The valence and conduction bands of Ba0.35Sr0.65Si2 are separated by around 1.15 eV. The band gap in Ba0.42Sr0.58Si2 amounts to 1.17 eV. For Sr1.3Pb0.7GeSe4, E_g = 1.65 eV. For SrNi2As2, the band gap is zero. What is the band gap of SrNiSn3? It has none, as it is a metal. With a band gap of about 4.6 eV, Sr2SnO4 is a wide-gap material. The valence and conduction bands of SrS are separated by about 4.1 eV. Sr2Ta2O7 has a band gap of about 4.6 eV. SrTi(PO4)2 possesses a band gap of around 3.6 eV. Consider SrLa4Ti4O15, which has a band gap of 3.82 eV.